The forbidden gap of magnesium telluride (3.5 eV) is narrower than that of Ba1.9Eu0.1MgSi2O7 (6.89 eV).

HgMg3 has no forbidden gap: it is a metal.

The forbidden gap of trimagnesium diantimonide (Mg3Sb2) is around 0.82 eV.

With a forbidden gap of around 0.9 eV, BaFMgBi is a semiconductor.

Another example is trimagnesium diarsenide, with a forbidden gap of 2.6 eV.

The forbidden gap in dicalcium magnesium disilicate (Ca2MgSi2O7) amounts to around 7.0 eV.

Mg2GeSe4's forbidden gap is approximately 2.02 eV.

Magnesium fluoride (MgF2) has a 12.2 eV forbidden gap.

The forbidden gap of cesium magnesium triiodide (CsMgI3) is 4.8 eV.